Hafnium trialuminide (HfAl3) is metallic, so its forbidden gap is 0 eV. The valence and conduction bands of hafnium chloronitride are separated by 3.5 eV. Hafnium monoboride (HfB) has no forbidden gap: it is a metal. Hafnium diboride (HfB2) has a forbidden gap of 0 eV. It is a metal. Another example is BaHf0.45Zr0.55S3, with a forbidden gap of about 1.88 eV. The conduction band of lanthanum hafnium oxynitride (LaHfO2N) lies 3.35 eV above its valence band. What is the forbidden gap of Hf3SeS5? It is 1.73 eV. HfIrSi is a metal (Eg = 0 eV). Strontium hafnium oxide (SrHfO3) is an insulator whose forbidden gap is 6.1 eV. Hf5Ge3 has a forbidden gap of 0 eV. It is a metal.